The band gap of Ni3CuN is 0 eV, as it is metallic.

What is the band gap of LaNi2Ge2? It has none, as it is a metal.

NiMn is a metal (Eg = 0 eV).

Trinickel silicide (Ni3Si) is metallic, so its band gap is 0 eV.

HoNiSb (Eg = 0.15 eV) is a narrow-gap material.

NiAg2O2 is a metal (Eg = 0 eV).

It takes about 1.75 eV to lift an electron across the band gap of NiOOH.

Li2NiSn3S8 is a semiconductor. Its band gap is around 1.35 eV.

Lanthanum pentanickel is a metal, with no band gap.

Consider nickel thiogallate, which has a band gap of around 1.5 eV.